Consider BaLa2Ti3O10, which has a band gap of 3.33 eV. For La2S3, Eg = 2.8 eV. La2SnSe5's band gap is about 1.65 eV. The conduction band of La2O3 lies approximately 6.0 eV above its valence band.